Table 9. Gap of some solids
Material	Eg (eV)
ZnSe0.91Te0.09	2.42
Zn₃Ta₂O₈	4.5
Zn0.95Mg0.05O	3.26
K₂Zn₃Se₄	3.0